Consider CsSnCl₃, which has a band gap of approximately 2.8 eV. The accepted value for the band gap of Cs₂PtI₆ is around 1.3 eV.